The energy gap is 1.86 eV in TlGaSn₂Se₆, against 1.3 eV in CeTmS₃. The energy gap of PtTl₂ is 0 eV, as it is metallic. Consider TlGaSe₂, which has an energy gap of 1.93 eV.